Band-gap energy
- SnIn₄S₈: 2.0 eV
- Ga0.8In1.2Se3: 2.19 eV
- In₂O₃: 2.8 eV
- In(PO₃)₃: 5.6 eV
- Zn₂InGaO₅: 3.23 eV
- Cs₂NaInCl₆: 4.9 eV
- CdAlInS₄: 3.2 eV
- CuIn₅Te₈: 0.94 eV
- Ge₁₀Ir₄Y₅: 0 eV
- LiGa₂Ir: 0 eV